Reported measurements

composition, source, unit cell
Dy2Ge2O7 (P41212), measured, a = 6.827 Å
"Rb2NaCoF6 (Fm-3m, powder)", measured, a = 8.42 Å
Bi0.4Sb1.6S3 (Pnma), measured, a = 11.332 Å
Sr2RuO4 (I4/mmm), measured, "a = 3.871 Å, c = 12.702 Å, 13.60 Å³ per atom"
KNbWO6 (Fd-3m), measured, a = 10.357 Å
"C9H8N4 (P21, 100 K)", measured, 9.84 Å³ per atom
"C2H8N6NiS2 (P21/c, 293 K)", measured, "a = 9.381 Å, c = 6.057 Å"
GdPdMg (P-62m), measured, "a = 7.501 Å, c = 4.041 Å"
Er10RhCd3 (P63/mmc), measured, a = 9.512 Å
Pr2Ti2O7 (P21), measured, "a = 7.69 Å, b = 5.47 Å, c = 12.99 Å"
"LaCuSb2 (P4/nmm, 295 K)", measured, "a = 4.367 Å, c = 10.373 Å"
Rh2Pt3 (Fm-3m), measured, a = 3.877 Å